Experimental results

compound	Curie temperature (measured) [K]
Co2VGa (Fm-3m, roughly, by differential scanning calorimetry, on a polycrystal)	350
Fe2P (P-62m, from the magnetic susceptibility, on a powder)	220
Nd2Si3Rh (P6/mmm, by magnetisation and heat capacity, on a polycrystal)	16.5
CeRh6Ge4 (P-6m2, roughly, by resistivity and heat capacity, on a single crystal)	2.5
NdOs4Sb12 (Im-3, of the Nd moments, from an Arrott plot of magnetisation, on a mosaic of single crystals, for Nd)	0.93
Co (Fm-3m, from the spontaneous magnetisation, on a polycrystal)	1394
FePd3 (Pm-3m)	545
SrRuO3 (Pnma, from Arrott plots of the magnetisation, on a single crystal)	163
LaCoPO (P4/nmm, by muon spin spectroscopy, on a powder)	33.2
DyGa2Ni (Cmcm, of the Dy moments, by magnetisation, on a polycrystal, for Dy)	46
CdCr2Se4 (Fd-3m)	130
Ni2MnAl (Fm-3m, roughly, of the Mn moments, for Mn)	375
GdNi5 (P6/mmm, roughly, of the Gd moments, by electrical resistivity, on a polycrystal, for Gd)	32
ZrMnP (Pnma, roughly, from Arrott plots of the magnetisation, on a single crystal)	370
HoMn2 (Fd-3m, from the bulk magnetisation)	26
CoMnO3 (R-3)	391
ErAl2 (Fd-3m)	14
AlHo (Pbcm, by magnetisation measurements)	26
CrPt3 (Pm-3m)	494
SmGa2Pd2 (I4/mmm, roughly, by magnetic measurements, on a single crystal)	5
Co2MnSi (Fm-3m)	985
GdCo5 (P6/mmm)	1014
UMn2Ge2 (I4/mmm, of the Mn moments, for Mn)	380
Bi2Ho6Mn (P-62m, of the Ho moments, by neutron diffraction, for Ho)	200
Bi2FeTb6 (P-62m, by resonant ultrasound spectroscopy)	246
B6Co12Ho (R-3m, by magnetic measurements)	147
Tb2Sn2O7 (Fd-3m, by neutron diffraction)	0.87
K2CuF4 (Cmce)	6.25
MnCoGe (Pnma, roughly)	345
MnRhP (P-62m, roughly, by magnetometry, on a single crystal)	375
Ba2FeMoO6 (Fm-3m, of the Fe moments, by SQUID magnetometry, on a polycrystal, for Fe)	308
NpNi2 (Fd-3m, of the Np moments, for Np)	32